| Crystal | Band gap (eV) |
|---|---|
| Sr3Al2O6 | 6.3 |
| Li2SrSnS4 | 3.1 |
| Ba1.25Sr0.75ZnWO6 | 3.34 |
| SrSe | 3.81 |
| Sr2GeSe4 | 2.0 |
| SrPtGe3 | 0 |
| SrFe4Sb12 | 0 |
| Sr1.3Pb0.7GeSe4 | 1.65 |
| Sr2GaSbO6 | 3.83 |
| SrNb2O6 | 4.18 |